Band gap
- zinc iodate (Zn(IO3)2): 3.9 eV
- rhodium(III) iodide (RhI3): 1.2 eV